LSO
Band gap: 6.6 eV

Lu₂SO₂
Band gap: 4.48 eV

Cu(OH)Cl
Band gap: 2.4 eV

Zn0.4Mg0.6WO4
Band gap: 4.76 eV

Lu0.5Dy0.5VO4
Band gap: 3.64 eV

lithium carbonate (Li₂CO₃)
Band gap: 7.5 eV

K₄Ce₂Ta₁₀O₃₀
Band gap: 2.3 eV

SrSi₂O₂N₂
Band gap: 5.88 eV

barium chromate(VI)
Band gap: 2.63 eV

Co(SbO₃)₂
Band gap: 1.82 eV